Table 9. Band gap of some solids
Material	$E_g$ (eV)
BaCu₃GaS₄	2.2
Rb₂TiCu₂S₄	2.19
LaCuGa₃	0
LaGdCuO₄	1.8
CuLa₃GeSe₇	2.0
BaCeCuS₃	1.8
Rb₄CuSb₂Cl₁₂	0.9
Cu2Sn0.5Si0.5S3	1.4
Cu₂BaSnS₄	1.95
Rb1.54Cu0.77Ti7.23O16	2.35